{"formula": "Ti (P63/mmc, 1160 K): Electrical resistivity of hcp (alpha) Ti at 1160 K, just below its change to bcc at 1166 K (the bcc phase has 147.0 uOhm cm at 1180 K); room-temperature dimensions used", "source": "lab-measured", "value [uOhm cm]": 161.8}
{"formula": "YbP (Fm-3m): Residual (T → 0) resistivity of YbP with 16% of its P sites vacant (YbP0.84), higher than the 6.9 µΩ cm of a stoichiometric YbP crystal", "source": "lab-measured", "value [uOhm cm]": 17.2}